Bandgap
- Zn2PN3: 3.7 eV
- NiC2(SN)2: 2.5 eV
- C30H38N2O2S2: 2.52 eV
- C5H6ClN3O2: 2.87 eV
- Li3N: 2.2 eV
- NaH4C3N3O4: 5.06 eV